| Crystal | $E_g$ (eV) |
|---|---|
| LaVO4 | 3.5 |
| La4Se3O4 | 1.89 |
| CdLa2S4 | 2.6 |
| La4Bi3 | 0 |
| LaSn3 | 0 |
| LaRh2 | 0 |
| SrLa2Ti3O10 | 3.14 |
| LaNi | 0 |
| La4Sb3 | 0 |
| LaWN3 | 1.2 |